Experimental results

NaCl (Fm-3m): change of the refractive index at 587.6 nm when hydrostatic pressure is raised from 1 bar to 964 bar (negative: the index falls), at 298 K, reproducible to 2e-5 | experimental | value 115 × 10⁻⁵